PdTh2
Band gap: 0 eV

CePd2In
Band gap: 0 eV

Pd
Band gap: 0 eV

Pd2ZrAl
Band gap: 0 eV

Pd0.5Co0.5
Band gap: 0 eV

Pd2Si
Band gap: 0 eV

AsPd2
Band gap: 0 eV

PdPAs
Band gap: 0.45 eV

Pd2SnU2
Band gap: 0 eV

Pd2Se
Band gap: 0 eV